Band gap
- CaMgZnN2: 2.45 eV
- LiZnAs: 1.51 eV
- Eu(ZnAs)2: 1.12 eV
- CsZnHoTe3: 2.12 eV
- Ni3ZnN: 0 eV
- Cd0.9716Zn0.0284Te: 1.53 eV
- ZnCdSe2: 2.1 eV
- Zn2SiO4: 5.4 eV
- ZnP2 (P41212): 2.21 eV
- CuZn: 0 eV